The forbidden gap in KZn₂BO₃Br₂ amounts to about 5.93 eV.

HgBr₂ is known to have a forbidden gap of approximately 3.6 eV.